Reported measurements

- MoSe2 (P63/mmc, nanostructure, 2 layers): Redshift (positive means lower energy) of the MoSe2 intralayer A exciton when one MoSe2 monolayer is stacked with one WSe2 monolayer (a single heterobilayer, not a repeated stack), from 1.585 eV in the lone monolayer to 1.543 eV: value (measured) 42 meV
- InAs (F-43m): Ionisation energy of the Zn acceptor in InAs: height of its level above the valence band maximum (positive = inside the gap), as reported by Kesamanly (1968): value (measured) 10 meV